Table 1. Band gap of some solids
Material	$E_g$ (eV)
KTaO3 (perovskite)	3.57
K2La2Ti3O10	3.6
Cu2OSeO3	2.5
YbVO4	3.79